The bandgap is 1.54 eV for Li2CuMo2O8, 0 eV for Mo5Si3, 2.7 eV for Sr2MgMoO6, 0 eV for Sr2MoO4, 0 eV for Mo7Ir3 and 0 eV for MoC.